In the laboratory, KBr (Fm-3m, 300 K) shows a heat capacity of 52.3 J/(mol K). According to lab measurements, Dy6UO12 (R-3, 298 K) has a heat capacity of 462.1 J/(mol K). In the laboratory, Li2TiO3 (C2/c, 298.15 K) shows a heat capacity of 111.1 J/(mol K). According to lab measurements, Si (Fd-3m, 300 K) has a heat capacity of 20.02 J/(mol K).